Some typical values of the gap are 1.99 eV for CsTaGeS₅, 1.98 eV for Ag₂GeS₃, 0 eV for lanthanum monogermanide (LaGe), 2.52 eV for cadmium thiogermanate (Cd₄GeS₆), 0 eV for TaGe1.5Si0.5 and 0.26 eV for EuIr₄In₂Ge₄.